Ag2BaSnS4 is known to have a bandgap of around 1.88 eV. For Sn2SbS1.8Se0.2I3, the bandgap is 1.6 eV. PtSn is metallic, so its bandgap is 0 eV. BaMnSnS4 is a semiconductor with a bandgap of around 1.9 eV.